Ag3AsO4 is a semiconductor with a bandgap of approximately 1.55 eV. AgTlTe2 is a semiconductor. Its bandgap is approximately 0.6 eV. K2Ag2GeSe4 has a 2.0 eV bandgap. The valence and conduction bands of Cu0.68Ag0.3InTe2 are separated by about 0.9 eV. Cu0.75Ag0.2InTe2 exhibits a bandgap of approximately 0.93 eV. It takes about 2.55 eV to lift an electron across the bandgap of AgAlSe2. Ag2BaGeSe4 has a 1.57 eV bandgap. Nb3Ag has a bandgap of 0 eV. It is a metal. NiAg2O2 has a bandgap of 0 eV. It is a metal. Take the bandgap of AgAlS2 to be approximately 3.13 eV.